| Compound | $E_g$ (eV) |
|---|---|
| SrLiAl₃N₄ | 4.7 |
| strontium monoaluminate (SrAl₂O₄) | 6.5 |
| Zr₃Al₃C₅ | 0 |
| V₃Al | 0 |
| PuAl₂ | 0 |
| silver aluminum diselenide (AgAlSe₂) | 2.55 |